Gap
- Cs2NaY0.997Ce0.003Br6: 6.16 eV
- Cs2SnCl5.11Br0.89: 4.42 eV